The valence and conduction bands of Ge30P16Te8 are separated by approximately 0.62 eV. For MnP4 (C2/c), the band gap is approximately 0.28 eV. Another example is Cu3PS3Se, with a band gap of approximately 2.06 eV. Lead hexaselenohypodiphosphate (Pb2P2Se6) has a band gap of approximately 1.88 eV. Cobalt phosphosulphide has a 0.4 eV band gap. What is the band gap of LuNi4P2? It has none, as it is a metal.